Measured properties

formula, source, value [kOe per unit Sb atom fraction]
"Fe (Im-3m, film, 295 K): Slope of the mean 57Fe magnetic hyperfine field of bcc Fe against Sb atom fraction at 295 K, for 4 to 29 at.% Sb (negative: the field's magnitude falls as Sb is added; a hyperfine field, not a moment)", lab-measured, -101